The band gap of NbC0.5 is 0 eV, as it is metallic. Ti3GeC2 is a metallic conductor, and has no band gap. Cr2AlC is a metal, with no band gap. What is the band gap of Cs2SnCl5.6Br0.4? It is 3.87 eV. For CuSe3Br, the band gap is 2.0 eV. ScBr3 has a wider band gap (3.5 eV) than CsPbBrCl2 (2.88 eV). CsSnIBr2 is a semiconductor. Its band gap is 1.65 eV. Consider Cs3Bi1.6Sb0.4Br9, which has a band gap of around 2.52 eV. CsPbBr1.8Cl1.2's band gap is approximately 2.53 eV.